Researchers measured In0.45Sn0.55Te (Fm-3m) and found that its unit cell is a = 6.275 Å. Researchers measured Mg(GaO2)2 (Fd-3m) and found that its unit cell is a = 8.289 Å. Researchers measured SbS2NF6 (C2/m, 183.2 K) and found that its unit cell is a = 9.74 Å, b = 6.644 Å, c = 5.334 Å. When UMn2Al20 (Fd-3m, cubic CeCr2Al20 type, 300 K) is measured, the unit cell is a = 14.326 Å. When Eu2Zn2As3 (C2/m, 173 K) is measured, the unit cell is 23.24 Å³ per atom. Researchers measured K2BaCuN6O12 (Fmmm) and found that its unit cell is a = 10.685 Å, b = 10.728 Å, c = 11.219 Å, 14.61 Å³ per atom. When NdTaO4 (I41/a) is measured, the unit cell is a = 5.362 Å, c = 11.525 Å, 13.81 Å³ per atom. Researchers measured SrCr2O4 (Pmmn) and found that its unit cell is a = 5.881 Å, b = 11.643 Å, c = 5.115 Å, 12.51 Å³ per atom. When B5W2 (R-3m) is measured, the unit cell is a = 3.011 Å, c = 20.93 Å, 7.83 Å³ per atom. When GaTaO4 (P2/c, powder, 298 K) is measured, the unit cell is a = 4.593 Å, b = 5.569 Å, c = 4.965 Å. When Bi0.893Er0.107VO4 (I41/amd) is measured, the unit cell is a = 7.285 Å, c = 6.447 Å. Researchers measured Sc11Os4 (Fm-3m) and found that its unit cell is a = 13.344 Å, 19.80 Å³ per atom.